Al5C3N's band gap is 2.2 eV. The band gap of vanadium(III) nitride is 0 eV, as it is metallic. Tantalum nitride is a metallic conductor, and has no band gap. Sr2Si5N8 ($E_g$ = 4.68 eV) is a wide-gap material. $E_g$(Zn0.24Ga0.76N0.76O0.24) = 2.78 eV. The conduction band of C24H66N6O3Bi3I17 lies around 1.59 eV above its valence band. For gallium mononitride, $E_g$ = 3.4 eV. Yttrium nitride (YN) is a semiconductor whose band gap is 1.5 eV. For Ni(CN)2, the band gap is about 2.0 eV. For copper(I) azide (CuN3), $E_g$ = 4.17 eV.